Reported measurements

- YVO4 (I41/amd, powder, inflection point of the photoluminescence excitation edge, 295 K): optical gap (lab-measured) 3.7 eV
- Cs2NaInCl6 (Fm-3m, powder, UV-vis absorption): optical gap (lab-measured) 4.9 eV
- BiClO (P4/nmm, from a Tauc plot for an indirect gap, at an unstated temperature, by diffuse reflectance, on a powder of nanoparticles): optical gap (lab-measured) 3.54 eV
- Ge2Sb2Te5 (P-3m1, optical absorption edge): optical gap (lab-measured) 0.5 eV
- BaCuSF (P4/nmm, at about 300 K): optical gap (lab-measured) 3.2 eV
- Xe (Fm-3m, n=1 exciton in vacuum-ultraviolet absorption): optical gap (lab-measured) 8.37 eV
- Cd0.93Ni0.07O (Fm-3m, film, UV-visible absorption): optical gap (lab-measured) 2.49 eV
- WS2 (P63/mmc, nanostructure, 1 layer, room-temperature photoluminescence): optical gap (lab-measured) 1.98 eV
- In1.98Sn0.02O3 (Ia-3, doped, diffuse reflectance): optical gap (lab-measured) 3.38 eV
- ZrIrSb (F-43m, diffuse reflectance): optical gap (lab-measured) 1.9 eV
- InI3 (P21/c, from a Tauc plot for indirect transitions, at an unstated temperature, by diffuse reflectance, on a powder): optical gap (lab-measured) 2.71 eV
- Cs2SnI5.28Br0.72 (Fm-3m, diffuse reflectance): optical gap (lab-measured) 1.29 eV
- LiMgP (F-43m, taken as a direct gap, at an unstated temperature): optical gap (lab-measured) 2.43 eV
- TaNO (I41/amd): optical gap (lab-measured) 2.37 eV
- Cs4PbI6 (R-3c, nanostructure, optical absorption, 298 K): optical gap (lab-measured) 3.36 eV
- RbCdCO3F (P-6m2, powder, diffuse reflectance): optical gap (lab-measured) 5.05 eV
- WS2 (P-6m2, film, 1 layer, optical absorption edge): optical gap (lab-measured) 1.97 eV
- NiWO4 (P2/c, from a Tauc plot that assumes an indirect gap, at room temperature, by optical absorption, on a platelet of compacted powder): optical gap (lab-measured) 3.0 eV
- WO2.40F0.60 (Pm-3m, diffuse reflectance): optical gap (lab-measured) 3.51 eV
- Cs2O (R-3m, an indirect edge, at 4.2 K, by optical absorption): optical gap (lab-measured) 1.65 eV
- LaBrO (P4/nmm, powder, diffuse reflectance edge): optical gap (lab-measured) 5.35 eV
- LiCoPO4 (Pnma, powder, main absorption edge in diffuse reflectance): optical gap (lab-measured) 4.6 eV
- Cd0.95Lu0.05O (Fm-3m, film, UV-VIS absorption): optical gap (lab-measured) 2.24 eV
- MoS1.48Se0.52 (P63/mmc, 1 layer, A exciton in transmission, 0 K): optical gap (lab-measured) 1.89 eV